CsZnHoTe3 has a band gap of 2.12 eV. HoVO4 (Eg = 3.79 eV) is a wide-gap material. The band gap is 3.68 eV in Lu0.5Ho0.5VO4, against 0.15 eV in HoNiSb.